Some typical values of the band gap are 0 eV for ScPd2Sn, 0 eV for InPd, 0 eV for Pd5B2, 0 eV for CePd2Al3, 0 eV for SrPdGe3 and 0 eV for polonium (Po).